Ba2WO5
Band gap: 3.9 eV

WSe2
Band gap: 1.2 eV

CsZn0.25W1.75O6
Band gap: 3.5 eV

WS2
Band gap: 1.35 eV

K3WO3F3
Band gap: 4.3 eV

W
Band gap: 0 eV